Measured properties

## LaY4 (P63/mmc)
Measured results
unit cell: a = 3.69 Å, c = 5.82 Å

## PbC2(SN)2 (C2/c, 100 K)
Measured results
unit cell: a = 9.613 Å, b = 6.531 Å, c = 8.191 Å

## CsAu3S2 (P-3m1)
Measured results
unit cell: a = 6.192 Å

## K2ZrSi3O9 (P63/m)
Measured results
unit cell: a = 6.893 Å, c = 10.172 Å, 13.95 Å³ per atom

## NiS2 (Pa-3, pyrite)
Measured results
unit cell: a = 5.689 Å

## LiVSi2O6 (C2/c, 293 K)
Measured results
unit cell: 10.33 Å³ per atom

## LaMnO3 (Pnma)
Measured results
unit cell: a = 5.747 Å, b = 7.693 Å, c = 5.537 Å, 12.24 Å³ per atom

## C10H4O2S4 (P-1, 173 K)
Measured results
unit cell: a = 7.263 Å, b = 8.219 Å, c = 9.422 Å